Table 8. Energy gap of some solids
Material	E_g (eV)
Sb₄Br₂O₅	3.4
Ce₃Br(SiS₄)₂	2.82
SrIBr	5.7
Bi₄BrI₃O₄	1.78
BiSeBr	1.5
Mo₆S₆Br₂	0